compound	unit cell (measured)
KBC4NF9 (Pnma)	a = 9.648 Å, b = 10.472 Å, c = 9.3 Å, 14.68 Å³ per atom
C4H2O4Pb (P-1, 293 K)	11.03 Å³ per atom
LaCrO3 (Pnma)	a = 5.486 Å, b = 7.768 Å, c = 5.525 Å, 11.77 Å³ per atom
Na2CdPb (F-43m)	a = 7.39 Å, 25.22 Å³ per atom
BaSmCuS3 (Cmcm, powder)	b = 13.45 Å
C5H4ClN2O2Rh (P21/c, 180 K)	a = 10.412 Å, b = 6.762 Å, c = 13.976 Å
AlHO2 (Pnma)	b = 2.845 Å
Eu2Mo2Se2O13H2F2 (Pmn21, orthorhombic polar Pmn21, 293 K)	a = 7.077 Å, b = 9.144 Å, c = 9.017 Å
Hg2Mn2F6S (Fd-3m)	a = 10.955 Å
ZnIn2S4 (Fd-3m)	a = 10.622 Å
BaYAgSe3 (Cmcm)	a = 4.239 Å, b = 14.03 Å, c = 10.636 Å, 26.36 Å³ per atom
CuBi2O4 (P4/ncc, 2 K)	a = 8.499 Å, c = 5.797 Å, 14.96 Å³ per atom
LaAgSiS4 (Ama2, 279 K)	b = 9.783 Å
Sr3SiO (Pnma)	a = 7.117 Å, b = 10.074 Å, c = 7.125 Å, 25.54 Å³ per atom
Y3Rh2In4 (P-6, powder)	a = 7.804 Å, c = 3.784 Å
Sr3In2P4 (Pnnm)	c = 4.289 Å
YbBi2IO4 (P4/mmm, powder, tetragonal P4/mmm, 30 K)	a = 3.866 Å, c = 9.505 Å
URuGa (P-62m)	c = 3.836 Å
C15H10O2 (P21/c, 50 K)	9.43 Å³ per atom
NaCaVO4 (Cmcm)	a = 5.86 Å, b = 9.255 Å, c = 7.124 Å, 13.80 Å³ per atom
Pu3Ga (Pm-3m)	a = 4.507 Å
LiH3O2 (C2/m)	7.59 Å³ per atom
CsICl2 (R-3m)	a = 6.326 Å, c = 12.212 Å, 35.27 Å³ per atom
SmV2BiO8 (I41/amd)	a = 7.284 Å
NaMnBi (P4/nmm, powder, 16 K)	a = 4.527 Å, c = 7.672 Å
Eu3Ga4Ge6 (C2/m)	22.04 Å³ per atom
CuH16C6N12Cl6 (P2/c, 293 K)	10.96 Å³ per atom
PuPt3 (Pm-3m)	a = 4.105 Å, 17.29 Å³ per atom
Cs4O6 (I-43d, powder, cubic Pu2C3 type)	a = 9.846 Å
C6H7O3N2Cl (P21/c, 150 K)	10.57 Å³ per atom
Nb3.71Ge0.29 (Pm-3n)	a = 5.219 Å
AmI3O9 (P21/c, 293 K)	15.85 Å³ per atom